The valence and conduction bands of Sr1.31Pb0.69GeSe4 are separated by approximately 1.65 eV.

The bandgap in Pb2GeS4 amounts to 2.29 eV.

The valence and conduction bands of Pb0.4Ca0.3Sr0.3MoO4 are separated by 3.4 eV.

Sb2PbO6 has a bandgap of 3.54 eV.

Pb3Yb has a bandgap of 0 eV. It is a metal.

PbO (tetragonal) is known to have a bandgap of 1.9 eV.

Ta3Pb has a bandgap of 0 eV. It is a metal.

PbIn6Te10 has a 1.08 eV bandgap.

Consider Pb0.9Cd0.1I2, which has a bandgap of around 2.4 eV.

Pb0.97Sn0.03Se is a narrow-gap material with a bandgap of about 0.24 eV.